| Crystal | Bandgap (eV) |
|---|---|
| K7TaAs4 | 1.8 |
| K2Sn2S5 | 2.36 |
| KC8 | 0 |
| KCu4S3 | 0 |
| K3Ta2AsS11 | 2.21 |
| K2La2Ti3O10 | 3.6 |